{"formula": "Al2NiO4 (Fd-3m, powder): Enthalpy to form an antisite pair (Ni on an octahedral Al site plus Al on a tetrahedral Ni site) in NiAl2O4, extrapolated to the normal spinel: alpha in the interchange enthalpy alpha + 2*beta*x, with beta = -18.4 kJ/g-atom, fitted to measured inversion x of 0.79 to 0.87 assuming no non-configurational entropy (the fit depends strongly on that assumption). Positive costs energy; uncertainty 2.3 kJ/g-atom", "source": "lab-measured", "value [kJ/g-atom]": 17.5}